wolfram
Energy gap: 0 eV

CsZn0.25W1.75O6
Energy gap: 3.5 eV

Pr3WO6Cl3
Energy gap: 3.34 eV

lanthanum tungsten nitride
Energy gap: 1.2 eV